Some typical values of the band gap are 4.74 eV for SmOCl and 4.88 eV for PbCl2.